CuFeO₂ is known to have a band gap of about 1.5 eV. The band gap of CuCrSnSe₄ (0.5 eV) is narrower than that of Cu₂S (chalcocite) (1.2 eV). With a band gap of 1.0 eV, Cu₃AsS₃ is a semiconductor. What is the band gap of CuNi(CN)₄? It is 2.7 eV. Ba₃Fe₂O₅Cu₂S₂ is known to have a band gap of 1.03 eV.